How wide is the bandgap in Ba2B5O9Cl? It's 6.56 eV. Barium chromate(VI) possesses a bandgap of approximately 2.63 eV. Sodium indate (NaInO2) is a wide-gap material whose bandgap is approximately 3.9 eV. LiIn(IO3)4 possesses a bandgap of 4.27 eV.